| Crystal | Bandgap (eV) |
|---|---|
| NaAu(IO₃)₄ | 2.6 |
| Cs₂NaVCl₆ | 2.64 |
| sodium niobium oxide (NaNbO₃) | 3.4 |
| Na₄MgGe₂Se₆ | 2.53 |
| NaBi(WO₄)₂ | 3.47 |
| sodium (Na) | 0 |